| Crystal | Band-gap energy (eV) |
|---|---|
| Ca3PbN | 0 |
| CaPt3P | 0 |
| ScCuCa0.03O2 | 3.9 |
| CaSe | 3.85 |